Hg(CNO)₂
Band gap: 4.4 eV

HgI₂ (tetragonal)
Band gap: 2.13 eV

Hg₅In₂Te₈
Band gap: 0.7 eV

Ag₆HgSiSe₆
Band gap: 1.0 eV